Measured properties

BaErCuS3 (Cmcm, 115 K) by measurement -> unit cell c = 10.101 Å